How wide is the band gap in CsSn2Br5? It's approximately 3.3 eV.

With a band gap of 4.31 eV, Sn3PO4F3 is a wide-gap material.

Ga4SnS7 is characterized by a band gap of 3.1 eV.

Sn4Ir has no band gap: it is a metal.

The band gap is 2.2 eV in SnS2, against 1.08 eV in SnS.

The band gap of Cu2BaSnSe3S is 1.55 eV.

The accepted value for the band gap of SrSn(PO4)2 is about 3.76 eV.

What is the band gap of Cs2Sn0.5Ti0.5Br6? It is approximately 1.82 eV.

Take the band gap of CsSnCl2.7Br0.3 to be about 2.71 eV.